Values from experiment

## TiO2 (I41/amd, powder, in the basal plane, 298.15 K): Linear thermal expansion coefficient along the a axis at 298.15 K after the change from anatase to rutile: rutile's own value, against 4.46943e-6 1/K for anatase in the same study (positive is expansion on heating)
Measured results
value: 6.9995 1e-6 1/K

## HgS (F-43m, along c, 293 to 473 K): Linear thermal expansion coefficient of HgS in the cinnabar (P3121) structure, parallel to the c axis, between 20 and 200 degC (the cinnabar phase's own value, not a difference from zinc blende)
Measured results
value: 18.8 1e-6 1/K

## SiC (P63mc, 295 to 1273 K): Mean linear thermal expansion coefficient of SiC in the zinc-blende (cubic 3C) structure between room temperature and 1000 °C (the coefficient itself, not a difference from hexagonal SiC)
Measured results
value: 4.45 1e-6 1/K

## LaNbO4 (I41/a, polycrystal, 90% dense): Mean linear thermal expansion coefficient of the tetragonal phase with 10% of Nb replaced by As, above its transition at 340 degC (measured up to 1000 degC)
Measured results
value: 8.6 1e-6 1/K